Experimental results

Experiment gives CuBi (Pmma, powder, orthorhombic, Co2InTb type, Pmma setting, 100 K) a unit cell of a = 5.189 Å, b = 4.231 Å, c = 7.867 Å. Experiment gives C5H3ClNO (P21/c, 173 K) a unit cell of 11.74 Å³ per atom. Experiments find that Sr2CoNbO6 (Pm-3m) has a unit cell of a = 3.942 Å. Experiments find that C8S3N4 (P21/c, 150 K) has a unit cell of 15.92 Å³ per atom. Experiment gives SrSnO3 (Pnma, powder) a unit cell of a = 5.705 Å, b = 8.068 Å, c = 5.704 Å. Experiment gives LaNiGe (I41md) a unit cell of a = 4.208 Å. Experiment gives BaTiO3 (R3m) a unit cell of a = 5.655 Å, c = 6.955 Å, 12.84 Å³ per atom. Experiment gives Mo2C (Pbcn, powder) a unit cell of a = 4.737 Å, b = 6.032 Å, c = 5.202 Å. Experiment gives Ti0.6Nb0.4S2 (P-3m1) a unit cell of a = 3.389 Å, c = 5.767 Å. Experiments find that LaB5IO11 (P21/c, 100 K) has a unit cell of 15.09 Å³ per atom. Experiment gives NiF2 (P42/mnm) a unit cell of c = 3.084 Å. Experiments find that ErCr6Ge6 (P6/mmm, polycrystal, 295 K) has a unit cell of a = 5.151 Å, c = 8.262 Å.